| Material | Band-gap energy (eV) |
|---|---|
| CrOCl | 2.8 |
| CrTaO4 | 2.82 |
| CrBe12 | 0 |
| IrCr3 | 0 |
| CrB2 | 0 |
| PbCrO4 | 2.3 |